CeNi2Si2 is a metal, with no band gap.

CeAgSb2 is a metal, with no band gap.

CeCo9Si4 is a metal (E_g = 0 eV).

What is the band gap of Ce4Se3O4? It is about 1.69 eV.